Experimental results

compound, source, elastic constant C11 [GPa]
Si3N4 (P63/m), lab-measured, 433